What is the energy gap of TaSe2? It has none, as it is a metal.

Eg(K2ZnSn2Se6) = 1.71 eV.

Lu2EuSe4's energy gap is approximately 1.7 eV.

Pb0.6Ge0.4Se is a narrow-gap material whose energy gap is around 0.4 eV.

For BeSe, the energy gap is 4.2 eV.

CdSe exhibits an energy gap of 1.74 eV.

The accepted value for the energy gap of RhSe2 is around 0.6 eV.

SnSe0.67S0.3I0.03 (Eg = 0.97 eV) is a semiconductor.

Zr2SeC has no energy gap: it is a metal.

Eg(Cu2Se) = 1.2 eV.